Reported measurements

formula & method & unit cell \\
\hline
GaAs (P63mc, nanostructure) & experiment & c = 6.569 Å \\
CdTe (P63mc, film) & experiment & a = 4.59 Å, c = 7.52 Å \\